RbWTaO6 is a wide-gap material. Its band gap is about 3.8 eV.

AgIn(WO4)2 is known to have a band gap of 3.12 eV.

The band gap in CsNbWO6 amounts to about 3.5 eV.

W2Zr is a metal (Eg = 0 eV).

With a band gap of 2.97 eV, NiWO4 is a semiconductor.

OsW is a metal (Eg = 0 eV).